| Compound | Energy gap (eV) |
|---|---|
| lithium selenoindate | 2.86 |
| Li2CdGeS4 | 3.15 |
| Li2TeS3 | 1.95 |
| Li2SrSiS4 | 3.94 |